Measured properties

[measured] SrMn2As2 (P-3m1, by heat capacity, on a single crystal): Néel temperature = 120 K
[measured] MnS (Fm-3m, by neutron diffraction): Néel temperature = 150 K
[measured] Nd2Zr2O7 (Fd-3m, give or take 0.02, by neutron diffraction, on a powder): Néel temperature = 0.39 K
[measured] MnAu2 (I4/mmm, by magnetic susceptibility, on a polycrystal): Néel temperature = 363 K
[measured] SmClO (P4/nmm, by magnetic susceptibility, on a single crystal): Néel temperature = 7.1 K
[measured] MnPd3 (I4/mmm, with a long-range order parameter of 0.85, by neutron diffraction, on a powder): Néel temperature = 200 K
[measured] CeGaPt (Pnma, on a single crystal): Néel temperature = 3.5 K
[measured] UGaNi (P-62m, of the U moments, for U): Néel temperature = 39.5 K
[measured] MnAl2O4 (Fd-3m, by polarised neutron diffraction, on a polycrystal): Néel temperature = 40 K
[measured] SrTcO3 (Pm-3m): Néel temperature = 1023 K
[measured] Er2Ru2O7 (Fd-3m, roughly, of the Ru moments, by neutron diffraction, on a powder, for Ru): Néel temperature = 90 K
[measured] Au2Gd (I4/mmm): Néel temperature = 50 K
[measured] NaV(SiO3)2 (C2/c): Néel temperature = 19 K
[measured] KCeS2 (R-3m, from the specific heat, on a single crystal): Néel temperature = 0.38 K
[measured] Sr2FeO4 (I4/mmm, by neutron diffraction, on a powder): Néel temperature = 56 K
[measured] CuSiO3 (Pmma, by specific heat and susceptibility, on a powder): Néel temperature = 7.9 K
[measured] Ba3Ta2NiO9 (P-3m1, roughly): Néel temperature = 3.3 K
[measured] CsNiF3 (P63/mmc, from the specific heat, on a single crystal): Néel temperature = 2.66 K
[measured] SmCrO3 (Pnma, of the Cr moments, by SQUID magnetometry, on a polycrystal, for Cr): Néel temperature = 193 K
[measured] Ce3Pd20Si6 (Fm-3m, on cooling from an antiferroquadrupolar phase): Néel temperature = 0.23 K
[measured] PrTiGe (P4/nmm, of the Pr moments, by magnetic susceptibility, for Pr): Néel temperature = 70 K
[measured] Sr2CuTeO6 (I4/m, roughly, by neutron diffraction): Néel temperature = 29 K
[measured] NdGa2 (P6/mmm): Néel temperature = 9.5 K
[measured] Cu4GdIn (F-43m, roughly, of the Gd moments, for Gd): Néel temperature = 7 K